| Crystal | Eg (eV) |
|---|---|
| Eu(ZnAs)₂ | 1.12 |
| AgAs₂La | 0 |
| In3As1.989P1.011 | 0.7 |
| BaNi₂As₂ | 0 |